Gap
- B12Y: 0 eV
- Tl3Y: 0 eV
- CsHgYSe3: 2.54 eV
- Ir2Y3: 0 eV
- YFe2Ge2: 0 eV
- Pt2Y3: 0 eV
- Cu3YS3: 1.78 eV
- CuY3GeS7: 2.12 eV
- YS: 0 eV
- YHg3: 0 eV